Some typical values of the band gap are 3.3 eV for LiMgN, 1.92 eV for Cs2MgSn3Se8, 2.5 eV for MgYb2S4 and 2.26 eV for MgY6Si2S14.